Ba₂Mg(BO₂)₆ is an insulator whose band gap is 6.97 eV.

How wide is the band gap in Bi₂O₂(BO₂(OH))? It's approximately 2.85 eV.

With a band gap of 1.82 eV, boron monoarsenide (BAs) is a semiconductor.

Another example is KZn₂BO₃Br₂, with a band gap of 5.93 eV.

Another example is BaBiBS₄, with a band gap of about 2.34 eV.

LaBS₃ is known to have a band gap of approximately 3.18 eV.

Gold (Au) has no band gap: it is a metal.

CaAu₅ is metallic, so its band gap is 0 eV.

EuAuSb is a metal (Eg = 0 eV).

For Ce₃Sb₄Au₃, the band gap is approximately 0.07 eV.